The valence and conduction bands of BaBiTe₃ are separated by around 0.26 eV.

Cd0.277Hg0.723Te possesses a band gap of 0.2 eV.

PbBi₂Te₄ exhibits a band gap of about 0.2 eV.

The accepted value for the band gap of lanthanum sesquitelluride is 1.4 eV.

What is the band gap of Cu₂ZnSiTe₄? It is approximately 1.47 eV.

CsZnGdTe₃ is known to have a band gap of 2.12 eV.